Laboratory data

Experiments find that LaNi1.70P2 (I4/mmm, 295 K) has a unit cell of a = 4.018 Å, c = 9.485 Å.